ScCuCa0.01O2
Energy gap: 3.91 eV

Nb₈Cu₂O₂₁
Energy gap: 1.65 eV

ScV0.5P0.5O4
Energy gap: 3.46 eV

PrOs₄As₁₂
Energy gap: 0 eV

RbOs₂O₆
Energy gap: 0 eV

LaOs₂
Energy gap: 0 eV

cadmium osmate (Cd₂Os₂O₇)
Energy gap: 0.08 eV

Os₂Sc
Energy gap: 0 eV

osmium sesquisilicide (Os₂Si₃)
Energy gap: 2.3 eV

Sb₂Os
Energy gap: 0.2 eV